Experimental results

| formula | unit cell, measured |
|---|---|
| Sr3Sn5 (Cmcm) | a = 10.61 Å, b = 8.557 Å, c = 10.892 Å, 30.90 Å³ per atom |
| Be2CoH20N2O6F8 (P21/c) | 8.75 Å³ per atom |
| Na3Fe3P4O16 (C2/c) | 12.72 Å³ per atom |
| Si6Ni3Au (R-3m) | a = 3.769 Å, c = 33.87 Å |